Task: give the experimental result for W (Im-3m, elastic).
Answer: Debye temperature 384 K

Q: What Debye temperature has been measured for FeSb2S4 (Pnma, ceramic, orthorhombic berthierite, calorimetric)?
A: 247 K.

Q: What Debye temperature has been measured for Mg2.99Y0.01Sb2 (P-3m1, 95% dense, elastic)?
A: 218 K.

Task: give the experimental result for LaPt3P (P4/nmm, ceramic, tetragonal antiperovskite, calorimetric).
Answer: Debye temperature 218 K

Q: What Debye temperature has been measured for Rh0.93Pd0.07 (Fm-3m, calorimetric)?
A: 452 K.

Q: What Debye temperature has been measured for Na (Im-3m, roughly, from the low-temperature heat capacity, on a sample partly transformed to the h.c.p. phase)?
A: 152 K.

Task: give the experimental result for ZnTe (F-43m, calorimetric).
Answer: Debye temperature 230 K

Q: What Debye temperature has been measured for LuNiC2 (Cm, monoclinic CDW superstructure, calorimetric)?
A: 500 K.

Task: give the experimental result for SiO2 (C2/c, elastic).
Answer: Debye temperature 676 K

Q: What Debye temperature has been measured for Rh0.8Ru0.2 (Fm-3m, calorimetric)?
A: 455 K.

Q: What Debye temperature has been measured for W (Im-3m)?
A: 383 K.

Q: What Debye temperature has been measured for Hf2Ta3 (Im-3m, calorimetric)?
A: 171 K.

Q: What Debye temperature has been measured for Al (Fm-3m)?
A: 428 K.

Q: What Debye temperature has been measured for CuI (F-43m, elastic)?
A: 165 K.

Task: give the experimental result for Mo5Si3 (I4/mcm, tetragonal W5Si3 type, calorimetric).
Answer: Debye temperature 619 K

Task: give the experimental result for Lu1.00Ni0.68Si3.13 (Cmmm, calorimetric).
Answer: Debye temperature 474 K